Cu0.675Ga0.62Ge0.365S2 (E_g = 2.24 eV) is a semiconductor. CsGeB3O7 is known to have a forbidden gap of around 5.76 eV.